Ir3La7 is metallic, so its forbidden gap is 0 eV. Lanthanum(III) selenide is characterized by a forbidden gap of around 2.3 eV. What is the forbidden gap of LaInPt? It has none, as it is a metal. The forbidden gap in lanthanum gallium oxide (LaGaO3) amounts to 4.4 eV. Calcium lanthanum sulfide (CaLa2S4) has a 2.7 eV forbidden gap. Lanthanum digermanide is a metallic conductor, and has no forbidden gap. LaZnAsO is a semiconductor whose forbidden gap is 1.5 eV. The forbidden gap of AgAs2La is 0 eV, as it is metallic. Lanthanum is a metal (E_g = 0 eV). LaRuSi3 has no forbidden gap: it is a metal.